Experiments find that CrSb (P63/mmc, roughly, by inelastic neutron scattering, on coaligned single crystals) has a highest magnon energy of 230 meV. Experiment gives MnTiO3 (R-3, at 2 K, by inelastic neutron scattering) a highest magnon energy of 10.7 meV.